| Compound | E_g (eV) |
|---|---|
| BaFe₂(PO₄)₂ | 1.5 |
| Hf₃Fe(CuS₄)₂ | 0.22 |
| iron tetraboride | 0 |
| iron(II) pyroborate | 3.6 |
| FePSe₃ | 1.3 |
| BaCsFe₄As₄ | 0 |
| BaFe₄As₁₂ | 0 |
| iron ditelluride | 0.92 |
| triiron tetraselenide (Fe₃Se₄) | 0 |
| PrFe₄As₁₂ | 0 |